CoPt3 (Pm-3m): Approximate Co fraction x at which the ferromagnetic Curie temperature of ordered Mn1-xCoxPt3 is lowest: replacing Co by Mn lowers the Curie temperature until about 40% of the Co is replaced, and more Mn raises it again | experimental | value 0.6 Co fraction x in Mn1-xCoxPt3